Laboratory data

Experiment gives BiB2O4F (P32) a unit cell of a = 6.715 Å, c = 6.469 Å, 10.52 Å³ per atom. Experiment gives KVH2I2O9 (Pbca, 293 K) a unit cell of a = 7.283 Å, b = 27.425 Å, c = 8.5 Å, 14.15 Å³ per atom. Experiments find that Co0.5Fe0.5Sn (P6/mmm) has a unit cell of a = 5.292 Å, c = 4.373 Å. Experiment gives H10C5N2O2 (P212121, 100 K) a unit cell of a = 6.939 Å, b = 8.07 Å, c = 10.423 Å, 7.68 Å³ per atom.